formula	refractive index (measured)
CdS (P63mc, at 589.3 nm, along c)	2.5
BaGa4Se7 (Pc, at 1045 nm, middle principal value)	2.5
Li3PO4 (Pmn21, at 589 nm, middle principal value)	1.6
Ga2O3 (R-3c, film, in the basal plane)	2
NH5CO3 (Pccn, powder, at 589 nm, greatest principal value)	1.6
ZnWO4 (P2/c, at 600 nm, least principal value)	2.2
Ga2Se3 (F-43m)	2.7
Sr2SiO4 (P21/c, at 656 nm, least principal value)	1.7
Li2SiO3 (Cmc21, at 589 nm, least principal value)	1.6
Be2SiO4 (R-3, powder, at 589 nm, along c)	1.7